| Crystal | E_g (eV) |
|---|---|
| Rb2PdC2 | 2.77 |
| Rb2Sn2S8 | 2.16 |
| RbH3(SeO3)2 | 4.84 |
| Rb2Gd4Cu4S9 | 1.94 |